Take the band gap of manganese selenophosphate (MnPSe3) to be about 2.27 eV. Bi2Pd(SeO3)4 is a semiconductor. Its band gap is about 2.06 eV. GaS0.37Se0.63 is known to have a band gap of 2.24 eV. LiMo6Se8 is metallic, so its band gap is 0 eV.